$E_g$(NaBiMoWO8) = 3.24 eV. CsZr0.5W1.5O6 is characterized by an energy gap of around 3.5 eV. The energy gap of Cu2WS4 (2.1 eV) is narrower than that of BiYWO6 (2.71 eV). Rb0.25WO3 is a metal ($E_g$ = 0 eV). WS2 is a semiconductor whose energy gap is 1.35 eV. WB2 has an energy gap of 0 eV. It is a metal. What is the energy gap of WB? It has none, as it is a metal. OsW is a metal ($E_g$ = 0 eV). The valence and conduction bands of Li2Co(WO4)2 are separated by 2.96 eV.